Band gap
- FeNi₂Se₄: 0 eV
- NbNi₂Sn: 0 eV